Reported measurements

- YVO3 (Pnma, 85 K): Component along c (Pbnm axes, G-type antiferromagnetic) of the ordered V moment in the monoclinic P21/c (P21/b) phase at 85 K; the C-type components are 0.49 muB along a and 0.89 muB along b, against a total of 1.72 muB in the Pnma phase at 10 K: value (experimental) 0.3 muB
- Ru (P63/mmc): Low-temperature ordered magnetic moment of Fe in antiferromagnetic, disordered hcp Ru with 71 at.% of the Ru replaced by Fe (1.04 ± 0.10 muB, probably along the c axis): value (experimental) 1.04 muB
- MnNiGe (Pnma, powder, 10 K): Ordered moment per Mn atom in helical antiferromagnetic, Fe-doped MnNi0.75Fe0.25Ge (Pnma) compressed by 6 kbar of hydrostatic pressure, at 10 K; the same alloy has 3.09 muB at ambient pressure and 1.5 K: value (experimental) 3.02 muB
- Cr2F5 (C2/c, powder, 2 K): Magnitude of the ordered moment per Cr3+ ion (site 4a) in antiferromagnetic Cr2F5 at 2 K, lying mostly along a; the smaller of the two refined moments is assigned to Cr3+: value (experimental) 2.66 muB
- Sr2Mn3(AsO)2 (I4/mmm, powder): Low-temperature antiferromagnetically ordered moment per Mn in the MnO2 layers with all As replaced by Sb (Sr2Mn3Sb2O2); in Sr2Mn3As2O2 these Mn appear not to order at long range down to 4 K: value (experimental) 4.2 muB
- La(MnGe)2 (I4/mmm, powder, 2 K): Total ordered moment per Mn atom in the conical ground state of LaMn2Ge2 (ferromagnetic along c, antiferromagnetic spiral within the Mn planes), at 2 K: value (experimental) 3.06 muB
- Sc(MnSn)6 (P6/mmm, powder, 2 K): Ordered moment per Mn atom at 2 K in the flat-spiral antiferromagnetic state of ScMn6Sn6, lying in the ferromagnetic (001) Mn layers (one approximate value given for the Sc, Y and Lu compounds): value (experimental) 2.15 muB
- Fe2O3 (R-3c, powder): Size of the ordered magnetic moment per Fe atom in antiferromagnetic stoichiometric hematite, refined from neutron powder diffraction (uncertainty 0.163 muB; temperature not stated): value (experimental) 3.968 muB
- Mn3Sn (P63/mmc): Ordered moment per Mn atom in the non-collinear inverse triangular (120°) antiferromagnetic state: value (experimental) 3 muB
- MnGaGe (P4/nmm, 4.2 K): Saturation moment per Mn atom of ferromagnetic MnGaGe at 4.2 K, from the saturation magnetization: value (experimental) 1.66 muB
- Co23B6 (Fm-3m, powder, 6 K): Mean ordered moment at 6 K on the 8c site (1/4,1/4,1/4; occupied 80% by Mn and 20% by Co) in Mn-substituted Co23B6, nominal Mn3Co20B6; positive means parallel to the net magnetisation: value (experimental) 2.22 muB
- Sb2Te3 (R-3m, 2 K): Saturation moment per Cr atom at 2 K in ferromagnetic Sb1.905Cr0.095Te3: value (experimental) 2.98 muB
- YVO3 (Pnma, 10 K): Ordered V moment in the low-temperature orthorhombic Pnma (Pbnm) phase at 10 K, G-type antiferromagnetic along c; the reference for the monoclinic P21/c phase that exists between 77 and 200 K: value (experimental) 1.72 muB
- BaCoSO (Cmcm, powder, 3.5 K): Ordered moment per Co atom at 3.5 K in the antiferromagnetic state with propagation vector (1/2,0,0), in which all four nearest Co neighbours (via Co-O-Co and Co-S-Co) are antiparallel: value (experimental) 2.75 muB
- MnPd (P4/mmm): Ordered moment per Mn atom (given as 2S, ±0.2) in antiferromagnetic tetragonal MnPd, one value quoted for the whole off-stoichiometric range from 45 to about 65.5 at.% Pd; it probably falls slightly on the Mn-rich side, below 50 at.% Pd. It is not the moment of an antisite atom itself: value (experimental) 4 muB
- Co (P63/mmc, film, 10 K): Spin moment induced per Pd atom (±20%) at 10 K, magnetized along the film normal, in a close-packed Co/Pd multilayer with 4 planes of Co and 8 of Pd per period: value (experimental) 0.25 muB